Values from experiment

## Ti2CuS4 (Fd-3m): Ferromagnetic Curie temperature of spinel CuCr1.3Ti0.7S4 (65% of the Ti in CuTi2S4 replaced by Cr)
Experimental results
value: 163 K

## Ti2CuS4 (Fd-3m): Spin-glass freezing temperature of spinel CuCr1.06Ti0.94S4 (53% of the Ti in CuTi2S4 replaced by Cr), the multicritical composition where ferromagnetism sets in
Experimental results
value: 7.4 K

## MnSn2 (I4/mcm): Néel temperature of MnSn2 (approximate), below which it is antiferromagnetic, with two successive antiferromagnetic states
Experimental results
value: 320 K

## Sc (P63/mmc): Temperature at which hcp scandium transforms to bcc on heating at ambient pressure, where the two phases have equal free energy (hcp is stable below it, bcc above it up to melting at 1812 K)
Experimental results
value: 1607 K